| Crystal | Band gap (eV) |
|---|---|
| Zr0.8Ti0.2S3 | 1.65 |
| BaTiS3 | 0.3 |
| Mo2Ti2AlC3 | 0 |
| Y2Ti2O5S2 | 1.9 |